The band gap is 4.82 eV for lanthanum oxide iodide, 0 eV for La7Ni3, 6.0 eV for lanthanum scandium oxide and 1.86 eV for ZnLa2Se4.